Experimental results

composition, source, value [Sr fraction of the A sites]
"SrHfO3 (Pm-3m, polycrystal, 295 K): Largest Sr fraction x at which Ba1-xSrxHfO3 ceramics are reported cubic (Pm-3m) at room temperature, i.e. with at least 75% of the Sr of SrHfO3 replaced by Ba; with more Sr they are I4/mcm (x = 0.35-0.40), Imma (0.50 to under 0.75) and Pnma (0.75-1)", measured, 0.25